Zn0.12Mn0.88Ga2Se4
Bandgap: 2.65 eV

Mn2Ga2S5
Bandgap: 1.58 eV

Tl2Mn2O7
Bandgap: 1.6 eV

NaSn0.5Mn0.5S2
Bandgap: 0.7 eV

MnB2
Bandgap: 0 eV

MnP4 (C2/c)
Bandgap: 0.28 eV